Rh3Bi14
Bandgap: 0 eV

Mo0.8Rh0.2
Bandgap: 0 eV

CuRhO2
Bandgap: 1.9 eV

HfRh3
Bandgap: 0 eV

LuRh2
Bandgap: 0 eV

Rh4Sc5Si10
Bandgap: 0 eV

ZnRh2O4
Bandgap: 2.2 eV

RhSi3Th
Bandgap: 0 eV

Rh
Bandgap: 0 eV

RhAsSb
Bandgap: 0.4 eV